Silver gallium diselenide exhibits a forbidden gap of 1.8 eV. Silver orthoperiodate possesses a forbidden gap of 1.4 eV. The accepted value for the forbidden gap of CsAgCdS₂ is 2.42 eV. Ag₈SiSe₆ is known to have a forbidden gap of 0.97 eV.